Values from experiment

composition	band gap (experimental) [eV]
SnB2O3F2 (P31m, powder, UV-vis reflectance)	5.1